Band gap
- plutonium monosulphide (PuS): 0.24 eV
- PrSF: 2.6 eV
- Li2EuGeS4: 2.54 eV
- AsSBr: 2.5 eV
- Ba3Zr2S7: 1.28 eV
- C18H14N2O2S2: 2.46 eV